GdRh₃C has a band gap of 0 eV. It is a metal. Scandium monocarbide has a band gap of 0 eV. It is a metal.